The band gap is 2.15 eV in Na8Eu2(Ge2S6)2, against 1.2 eV in Tl2S.

The band gap is 2.36 eV in K2Sn2S5, against 1.89 eV in BiSCl.

ZnPS3 is a wide-gap material. Its band gap is around 3.4 eV.

The conduction band of Ge2SeS lies 1.28 eV above its valence band.

What is the band gap of NaZrCuS3? It is 1.4 eV.

Sn4Se3S is characterized by a band gap of 0.94 eV.

The accepted value for the band gap of RuS1.92 is 1.29 eV.

E_g(Er2Ti2S2O5) = 1.94 eV.